KCaAl2F9 (C2221) by measurement -> unit cell a = 7.152 Å, b = 12.343 Å, c = 22.679 Å, 12.83 Å³ per atom
BW (I41/amd) by measurement -> unit cell a = 3.115 Å, c = 16.93 Å, 10.27 Å³ per atom
C5H5OS (C2/c, 153 K) by measurement -> unit cell 10.54 Å³ per atom
SnS2 (P-3m1, CdI2-type layered) by measurement -> unit cell c = 5.89 Å
Cs3Tl2Cl9 (R-3c) by measurement -> unit cell a = 12.812 Å, c = 18.264 Å, 30.91 Å³ per atom
Sm2Ti2S2O5 (I4/mmm) by measurement -> unit cell a = 3.819 Å, c = 22.964 Å, 15.22 Å³ per atom
HgC4ON2H4Cl2 (P21/c, 295 K) by measurement -> unit cell 13.60 Å³ per atom
Na6U2Mo4O21 (P-1) by measurement -> unit cell 14.33 Å³ per atom
LaSrFeO4 (I4/mmm, K2NiF4-type tetragonal, 10 K) by measurement -> unit cell a = 3.871 Å
H16C5S2N2O4 (P21/c, 293 K) by measurement -> unit cell 8.89 Å³ per atom
GdCo5 (P6/mmm) by measurement -> unit cell a = 4.96 Å, c = 3.989 Å, 14.16 Å³ per atom
C3H2S (P-1, 140 K) by measurement -> unit cell 11.93 Å³ per atom
AlRu (Pm-3m) by measurement -> unit cell a = 2.992 Å
AmCl3 (P63/m) by measurement -> unit cell a = 7.382 Å, c = 4.214 Å, 24.86 Å³ per atom
SrPd5 (P6/mmm) by measurement -> unit cell a = 5.411 Å, c = 4.416 Å
C5H5N (Fdd2, 120 K) by measurement -> unit cell a = 13.467 Å, b = 19.391 Å, c = 6.316 Å, 9.37 Å³ per atom